Experimental results

Al (Fm-3m): Slope dP/dTm of the melting curve of aluminium as measured by Butuzov (1957): pressure needed to raise the melting point by 1 K (positive: the melting point rises with pressure) by measurement -> value 156.2 bar/K